| Material | Eg (eV) |
|---|---|
| Y4AlSiNO8 | 4.56 |
| Zn0.76Ga0.24N0.24O0.76 | 2.83 |
| BC2N | 2.0 |
| Ni3N | 0 |
| TaN | 0 |
| SrLiAl3N4 | 4.7 |